C22H14 (P-1)
Gap: 1.78 eV

YRu2B2C
Gap: 0 eV